Band gap
- Rb4GeP4Se12: 2.0 eV
- Nb3P: 0 eV
- RbPbPSe4: 2.07 eV
- KSrPS4: 3.92 eV
- Pd5P2: 0 eV
- CdSnP2: 1.17 eV